Band gap
- Ag2BaSnS4: 1.88 eV
- Sr18Ge9O5S31: 3.61 eV